Ge0.93Sn0.07 (Fd-3m, 28 nm, 295 K) was studied experimentally, and its unit cell equals a = 5.72 Å.

As measured, Y1.662Lu0.226Yb0.112O3 (Ia-3) is found to have a unit cell of a = 10.56 Å.

As measured, VP2H4O9 (P4/ncc, 293 K) is found to have a unit cell of a = 8.96 Å, c = 7.98 Å, 10.0 Å³ per atom.

As measured, RbZnB(PO4)2 (P-1) is found to have a unit cell of a = 7.44 Å, b = 7.64 Å, c = 7.86 Å.

SmCoGa5 (P4/mmm, powder) was studied experimentally, and its unit cell equals a = 4.24 Å, c = 6.86 Å.

BaS (Fm-3m) was studied experimentally, and its unit cell equals a = 6.39 Å, 32.6 Å³ per atom.

CeCo2P2 (I4/mmm, powder, 295 K) was studied experimentally, and its unit cell equals a = 3.89 Å, c = 9.6 Å.

As measured, La2C2.566 (I-43d) is found to have a unit cell of a = 8.8 Å.

As measured, CaCO3 (R-3c) is found to have a unit cell of a = 4.98 Å, c = 16.99 Å, 12.1 Å³ per atom.

Y2Fe14B (P42/mnm) was studied experimentally, and its unit cell equals a = 8.76 Å, c = 12.01 Å, 13.5 Å³ per atom.

LiReO4 (P-1) was studied experimentally, and its unit cell equals 14.5 Å³ per atom.

As measured, KTa0.63Nb0.37O3 (Pm-3m) is found to have a unit cell of a = 4 Å.

As measured, YAl2 (Fd-3m, powder) is found to have a unit cell of a = 7.86 Å.

As measured, AlTlF4 (P4/mmm) is found to have a unit cell of a = 3.65 Å, c = 6.41 Å, 14.2 Å³ per atom.

As measured, Sm2(Zn2Ge)3 (P-62m, powder) is found to have a unit cell of a = 7.61 Å, c = 4.05 Å.

C12H52Ge3I14N8O2 (P-1, 150 K) was studied experimentally, and its unit cell equals 13.7 Å³ per atom.

Gd2Pd2Pb (P4/mbm) was studied experimentally, and its unit cell equals a = 7.78 Å, c = 3.72 Å.

NdCrO3 (Pnma) was studied experimentally, and its unit cell equals a = 5.48 Å, b = 7.69 Å, c = 5.42 Å, 11.4 Å³ per atom.

Sn0.99B0.01O2 (P42/mnm, nanostructure) was studied experimentally, and its unit cell equals a = 4.78 Å, c = 3.18 Å.

Na3MoCl6 (P-31c, 293 K) was studied experimentally, and its unit cell equals a = 6.87 Å, c = 12.25 Å, 25.1 Å³ per atom.

TlCrO3 (Pnma, powder, 293 K) was studied experimentally, and its unit cell equals a = 5.4 Å, b = 7.65 Å, c = 5.3 Å.

As measured, LiY(WO4)2 (P2/c, 300 K) is found to have a unit cell of b = 5.8 Å.

As measured, SnS1.2Se0.8 (P-3m1, CdI2-type layered) is found to have a unit cell of c = 6.01 Å.

TmMnGe (Pnma) was studied experimentally, and its unit cell equals a = 6.95 Å, b = 4.06 Å, c = 8.07 Å, 18.9 Å³ per atom.